Measured properties

Researchers measured WP (Pnma, powder, MnP-type orthorhombic, Pnma setting, 300 K) and found that its unit cell is a = 5.722 Å, b = 3.243 Å, c = 6.211 Å.